| Material | Band gap (eV) |
|---|---|
| TlFeTe2 | 0.42 |
| FeNiSb6 | 0.16 |